Some typical values of the forbidden gap are 2.24 eV for GaS0.37Se0.63, 2.27 eV for MnPSe3, 1.26 eV for Eu4O4Se3, 1.1 eV for CuSbSe2, 1.26 eV for La2PbSe4, 0.74 eV for TlSe, 0 eV for TmMo6Se8, 2.8 eV for LaOCuSe, 0 eV for Mo6Se8 and 0.84 eV for CdTl2Se4.